With a forbidden gap of around 2.3 eV, Cu0.68Ga0.64Ge0.35S2 is a semiconductor. For Gd3Ga3Al2O12, Eg = 5.96 eV. ZnGaTe2 (Eg = 1.2 eV) is a semiconductor. In0.99Ga0.01As (Eg = 0.41 eV) is a narrow-gap material.